Energy gap
- MoSe2: 1.1 eV
- NaAsSe2: 1.87 eV
- Cs2SnAs2Se9: 1.45 eV
- SbSeI: 1.7 eV
- Ti3Se4: 0 eV
- Cu2ZnSnS1.84Se2.16: 1.27 eV
- BaTiSe3: 0.2 eV
- CsGaSe3: 2.17 eV
- Pb2V2Se2O11: 2.39 eV
- InSbSe3: 1.1 eV